Going from ThSO to AgLaSiS4 (P21/c), the energy gap rises from 2.22 eV to 3.33 eV. SrScCuS3 has a 2.24 eV energy gap. The accepted value for the energy gap of Rb2TiCu2S4 is about 2.19 eV.